NdTaO4 (I41/a) | experimental | melting point 2098 K
CdF2 (Fm-3m) | experimental | melting point 1348 K
Ho2O3 (P63/mmc) | experimental | melting point 2713 K
KHg2 (Imma) | experimental | melting point 551 K
ReB2 (P63/mmc) | experimental | melting point 2673 K